The conduction band of SrCdSnS₄ lies 2.05 eV above its valence band.

The band gap in Sr₂ScO₃CuSe amounts to 2.95 eV.

The band gap is 4.04 eV in Sr₅Nb₄O₁₅, against 0.93 eV in SrGa₂Te₄.

The band gap of Sr is 0 eV, as it is metallic.

Consider KSr₄B₃O₉, which has a band gap of 3.91 eV.